Consider Ba8Sn4S15, which has an energy gap of approximately 2.31 eV.

Cu2ZnSnS1.84Se2.16 (Eg = 1.27 eV) is a semiconductor.

What is the energy gap of Nb3Sn2? It has none, as it is a metal.

UCoSn is a metal, with no energy gap.

Cu2CdSnSe4 possesses an energy gap of around 0.94 eV.

The energy gap is 2.38 eV in Ba2SnS5, against 1.9 eV in BaMnSnS4.

SnI2 has a 2.4 eV energy gap.

The energy gap of SnZrSe3 is 1.07 eV.

SnSe has an energy gap of 0.9 eV.